Titanium aluminide is a metal, with no gap.

Take the gap of Ti0.99Cu0.01O2 to be 3.08 eV.

Another example is SrLa2Ti3O10, with a gap of around 3.14 eV.

What is the gap of iron orthotitanate (Fe2TiO4)? It is 2.12 eV.

What is the gap of Dy4Ti(SeO)4? It is around 0.31 eV.

Sr0.95La0.05TiO3 exhibits a gap of 3.02 eV.

For FeTi, the gap is zero.

For tetratitanium heptoxide, E_g = 0.25 eV.

Ti2In5 is a metal, with no gap.

Take the gap of SnZr0.58Ti0.42Se3 to be around 0.78 eV.